Going from In0.4Ga1.6HgSe4 to Hg3AsSe4I, the forbidden gap rises from 1.99 eV to 2.13 eV.